| Crystal | Bandgap (eV) |
|---|---|
| SrAlSi | 0 |
| Sr₂SiS₄ | 4.35 |
| Sr0.5Rb0.5BiO3 | 0 |
| MgSrSnSe₄ | 1.8 |
| SrSn0.8Al0.2O3 | 4.0 |
| Sr₂Si₅N₈ | 4.68 |
| SrBi₂O₆ | 1.93 |
| Sr₃Ge₂O₄Se₃ | 2.96 |
| SrB₄O₇ | 10.33 |
| Sr₃Ir₄Sn₁₃ | 0 |